Band gap
- Rb2InP2S7: 3.23 eV
- BaGe7P12: 1.6 eV
- Rb2MnP2Se6: 2.41 eV
- PRhTa: 0 eV
- MnP: 0 eV
- FeP2: 0.37 eV
- P3Pd7: 0 eV
- CoPS: 0.4 eV
- LaORuP: 0 eV
- ThP: 0 eV